Measured properties

## NaAu2 (Fd-3m, at 4.2 K, by Mössbauer spectroscopy, for Au)
Experimental results
quadrupole splitting: 3.743 mm/s

## SnSO4 (Pnma, at 78 K, by Mössbauer spectroscopy, on a powder, for Sn)
Experimental results
quadrupole splitting: 0.992 mm/s